{"formula": "LaSrGaO4 (I4/mmm, tetragonal K2NiF4 type, 300 K)", "source": "experimental", "unit cell": "a = 3.84 Å"}